Measured properties

- Pd0.93241Ag0.06759 (Fm-3m, film): unit cell (experimental) a = 3.906 Å